compound, source, unit cell
"TiPt (Pmma, powder)", measured, a = 4.59 Å
"BH5C6O2F2 (P21/c, 100 K)", measured, 10.10 Å³ per atom
BaTiF5 (I4/m), measured, "a = 15.091 Å, c = 7.67 Å"
"LiMoAsO6 (P21, 298 K)", measured, 12.50 Å³ per atom
"C12H12Br6N6Re (P-1, 287 K)", measured, 13.48 Å³ per atom
K2NaInSb2 (Cmce), measured, "a = 14.032 Å, b = 16.399 Å, c = 7.009 Å"
"Li0.8Fe0.2OHFeSe (P4/nmm, powder, tetragonal, alternating anti-PbO-type layers, 295 K)", measured, "a = 3.786 Å, c = 9.288 Å"
CeAgGe (P63mc), measured, "a = 4.544 Å, c = 7.711 Å, 22.98 Å³ per atom"